Some typical values of the band gap are 2.66 eV for Zn0.97Cd0.03Se, 0 eV for CdCNi₃, 2.25 eV for EuCdGeSe₄, 0.84 eV for CdO, 1.75 eV for Cu2CdGeS2.4Se1.6, 3.35 eV for Cd₂Ta₂O₇, 1.74 eV for Cd₂P₃I, 2.28 eV for Cd₂GaAgS₄, 0 eV for Ag₅Cd₈ and 1.8 eV for CdEr₂S₄.